With an energy gap of 2.35 eV, LaS0.513Se0.487F is a semiconductor.

LaVO₃ is characterized by an energy gap of 1.1 eV.